Some typical values of the bandgap are 1.9 eV for Sm4Se3O4, 2.47 eV for CsCdSmSe3, 2.2 eV for K3Sm(AsS4)2, 0 eV for samarium metal (Sm), 1.5 eV for Sm2Mn3Sb4S12 and 5.0 eV for samarium sesquioxide (Sm2O3).